[experimental] Li2BiAu (F-43m): unit cell = a = 6.65 Å, 18.38 Å³ per atom
[experimental] Rh (Fm-3m, powder): unit cell = a = 3.802 Å